It takes approximately 2.79 eV to lift an electron across the forbidden gap of Zn₄In₂S₇. Another example is ZnIn₂Se₄, with a forbidden gap of 1.82 eV. How wide is the forbidden gap in In₂O₃? It's approximately 2.8 eV. AuIn has a forbidden gap of 0 eV. It is a metal. For CeIn₃, the forbidden gap is zero. Zn₅In₂S₈ is characterized by a forbidden gap of 2.84 eV. For SnIn₄S₈, the forbidden gap is approximately 2.0 eV. CsInTe₂ has a forbidden gap of approximately 2.16 eV. In0.14Ga0.86Sb and In1.2Ga0.8HgSe4 have forbidden gaps of 0.55 and 1.79 eV, respectively.